YCoC is a metal, with no gap.

Rh3Si5Y2 is metallic, so its gap is 0 eV.

BaY2NiO5 is known to have a gap of 2.3 eV.

Yttrium monobismuthide (YBi) is a metal (Eg = 0 eV).

Y2PdGe3 is a metal (Eg = 0 eV).

Ge10Rh4Y5 is a metal, with no gap.